- HfAl3 (I4/mmm, polycrystal, 873 K): Maximum solid solubility of Mo in HfAl3 at 600 °C, in equilibrium with Al-rich Mo aluminides, as a percentage of all atoms: value (lab-measured) 2.58 at.%
- Ti3Al (P63/mmc, polycrystal, 1173 K): Solubility limit of W in Al-rich Ti3Al (35 at.% Al) at 900 °C, in equilibrium with bcc (βTi,W) and TiAl (0.5 ± 0.5 at.% W, of low accuracy because the microstructure was fine): value (lab-measured) 0.5 at.%